Zn₃As₂ is a semiconductor. Its gap is about 0.93 eV. Na0.35K0.65AsSe2 is known to have a gap of 2.01 eV. AsRh has a gap of 0 eV. It is a metal. What is the gap of LaRu₄As₁₂? It has none, as it is a metal. NdZnAsO (E_g = 1.9 eV) is a semiconductor. GaP0.8As0.2's gap is approximately 2.2 eV.